Gap
- Rb2Ba(MoO4)2: 4.4 eV
- K0.3MoO3: 0.15 eV
- CaMo6S8: 0 eV
- molybdenum monoboride (MoB): 0 eV